dithorium tricarbide
Band gap: 0 eV

thorium oxide
Band gap: 5.75 eV

Th₃Al₂
Band gap: 0 eV

B₂Ir₃Th
Band gap: 0 eV

Ba₂ThS₆
Band gap: 2.46 eV

K₃Cu₃Th₂S₇
Band gap: 2.49 eV

Ir₅Th
Band gap: 0 eV

thorium(IV) carbide (ThC)
Band gap: 0 eV

thorium (Th)
Band gap: 0 eV

AuTh₂
Band gap: 0 eV